| Material | Band gap (eV) |
|---|---|
| Cs2FeP2Se6 | 2.02 |
| CeCd3P3 | 0.75 |
| SiP2 | 2.0 |
| FeP4 | 0.32 |
| CdP2 | 2.02 |
| CaCd2P2 | 1.58 |
| Cd2P2Se6 | 2.28 |
| Sn2P2Se6 | 1.73 |
| ZnP2 (P41212) | 2.21 |
| Al1.04In0.96P2 | 2.3 |